In the laboratory, KReF6 (R-3, powder) shows a unit cell of a = 7.53 Å.

In the laboratory, CoFe2O4 (Fd-3m, powder) shows a unit cell of a = 8.386 Å.

According to lab measurements, Co2TeO3F2 (Pnma, 293 K) has a unit cell of a = 7.381 Å, b = 10.194 Å, c = 5.301 Å, 12.46 Å³ per atom.

According to lab measurements, Ta2FeO6 (P42/mnm) has a unit cell of a = 4.76 Å, c = 9.201 Å, 11.58 Å³ per atom.

According to lab measurements, C17H15N5O2 (P1, 120 K) has a unit cell of 9.47 Å³ per atom.

In the laboratory, K2Mn3V2H2O10 (C2/m, 293 K) shows a unit cell of 12.83 Å³ per atom.

In the laboratory, KReO4 (I41/a) shows a unit cell of a = 5.66 Å, c = 12.677 Å, 16.92 Å³ per atom.

According to lab measurements, Cu0.59Ga0.575Ge0.42S2 (I-42d) has a unit cell of a = 5.324 Å, c = 10.187 Å.

In the laboratory, K2CoH4(SeO5)2 (P-1) shows a unit cell of a = 6.587 Å, b = 7.464 Å, c = 5.557 Å.

According to lab measurements, KDyH2C2SO9 (P21/c, 273 K) has a unit cell of 12.27 Å³ per atom.

In the laboratory, Sm3FeGaS7 (P63, powder) shows a unit cell of c = 6.058 Å.

According to lab measurements, C6H14N4O6 (P21/c, 295 K) has a unit cell of a = 5.143 Å, b = 10.55 Å, c = 10.31 Å.

According to lab measurements, CaWO4 (I41/a, 295 K) has a unit cell of a = 5.24 Å, c = 11.362 Å.

In the laboratory, Zr4Re2O (Fd-3m, powder) shows a unit cell of a = 12.35 Å.

According to lab measurements, LaRhSi3 (I4mm, powder, BaNiSn3-type tetragonal, 300 K) has a unit cell of a = 4.269 Å, c = 9.836 Å.

In the laboratory, CuH4C6NO2 (Fdd2, 296 K) shows a unit cell of a = 12.832 Å, b = 26.609 Å, c = 7.248 Å, 11.05 Å³ per atom.

In the laboratory, CoTe2 (Pnnm, orthorhombic marcasite, Pnnm setting, 293 K) shows a unit cell of a = 5.318 Å, b = 6.319 Å.

In the laboratory, DyNiSi (Pnma, polycrystal, 295 K) shows a unit cell of a = 6.854 Å, b = 4.152 Å, c = 7.159 Å.

According to lab measurements, K4Sn23 (Pm-3n) has a unit cell of a = 12.03 Å, 32.24 Å³ per atom.

In the laboratory, VB (Cmcm, polycrystal) shows a unit cell of a = 3.059 Å, b = 8.046 Å, c = 2.971 Å.

According to lab measurements, YbCuBi (P63mc, 193 K) has a unit cell of a = 4.582 Å, c = 7.811 Å.

According to lab measurements, NaVF6 (R-3, powder) has a unit cell of a = 5.33 Å, c = 14.144 Å.

According to lab measurements, CsGdZnSe3 (Cmcm, 153 K) has a unit cell of c = 11.009 Å.

According to lab measurements, H3C2N5 (P21/c, 193 K) has a unit cell of 9.22 Å³ per atom.